The valence and conduction bands of thallium lead triiodide (TlPbI₃) are separated by about 2.3 eV. Another example is Bi₄O₅I₂, with a band gap of 2.18 eV. BiOBr0.125I0.875 has a band gap of approximately 1.75 eV. Consider Cs₅Cu₃Cl₆I₂, which has a band gap of 3.74 eV. For bismuth tellurium iodide, $E_g$ = 0.38 eV. Cs₂AgBr₂I's band gap is 3.53 eV. (NH₄)₂PtI₆ has a 1.36 eV band gap. Bi₄ClI₃O₄ ($E_g$ = 1.81 eV) is a semiconductor. Cuprous iodide (CuI) exhibits a band gap of approximately 3.0 eV. Cobalt iodate (Co(IO₃)₂) is characterized by a band gap of around 3.7 eV.